Table 6. Bandgap of some solids
Material	Eg (eV)
SnZr0.58Ti0.42Se3	0.78
K₂Sn₂S₈	2.16